As measured, Sc0.995Eu0.005PO4 (I41/amd, extrapolated onset of VUV luminescence excitation spectrum, 300 K) is found to have an optical gap of 7.1 eV.